The band gap of MnTa₄S₈ is 0 eV, as it is metallic. What is the band gap of MnSb₂Se₄? It is about 0.31 eV. The band gap of manganese diboride is 0 eV, as it is metallic. The valence and conduction bands of Ba2MnO2Ag1.86Se2 are separated by 1.18 eV.